Table 3. Band gap of some solids
Material	E_g (eV)
Rb₃Sb	1.0
RbAu(IO₃)₄	2.5